Task: give the experimental result for Co3GeU2 (P63/mmc, down to 2 K, by SQUID magnetometry, on a polycrystal).
Answer: magnetic order none

Q: What magnetic order has been measured for EuRhO3 (Pnma, down to 2.3 K, by magnetometry and Mössbauer spectroscopy)?
A: none.

Q: What magnetic order has been measured for Cu2EuSi2 (I4/mmm, though single crystals were antiferromagnetic below about 10 K, down to 0.4 K, on a polycrystal)?
A: none.

Q: What magnetic order has been measured for LiCoF4 (P21/c, at 2 K, by neutron diffraction, on a powder)?
A: antiferromagnetic.

Task: give the experimental result for NdMg (Pm-3m, k = (0, 0, 1/2), at 4.2 K, by neutron diffraction).
Answer: magnetic order antiferromagnetic

Task: give the experimental result for USiPd (Pnma, in ferromagnetic planes stacked four up, four down, at 3.5 K, by neutron diffraction, on a powder).
Answer: magnetic order antiferromagnetic

Task: give the experimental result for ErFe4Ge2 (P42/mnm, with an orthorhombic distortion of the tetragonal lattice, at 1.5 K, by neutron diffraction, on a polycrystal).
Answer: magnetic order antiferromagnetic

Task: give the experimental result for CeGa3Pd2 (P6/mmm, at low temperature).
Answer: magnetic order ferromagnetic

Q: What magnetic order has been measured for PrH2 (Fm-3m, at low temperature)?
A: antiferromagnetic.

Task: give the experimental result for Tl2Mn2O7 (Fd-3m, pyrochlore).
Answer: magnetic order ferromagnetic

Task: give the experimental result for CeTe3 (Cmcm, down to 1.8 K, by heat capacity and susceptibility, on a single crystal).
Answer: magnetic order antiferromagnetic

Q: What magnetic order has been measured for PuB4 (P4/mbm, down to 4 K, by nuclear magnetic resonance, on a powder and a single crystal)?
A: none.

Task: give the experimental result for Co4Ta2O9 (P-3c1, ceramic, trigonal P-3c1).
Answer: magnetic order antiferromagnetic

Q: What magnetic order has been measured for NdPtSi (I41md, at low temperature)?
A: antiferromagnetic.

Task: give the experimental result for FeB (Cmcm, by magnetic measurements, on a milled powder).
Answer: magnetic order ferromagnetic

Q: What magnetic order has been measured for Cs3Cr2Br9 (P63/mmc, with a singlet ground state of Cr dimers, at 50 to 100 mK, by elastic and inelastic neutron scattering, on a single crystal)?
A: none.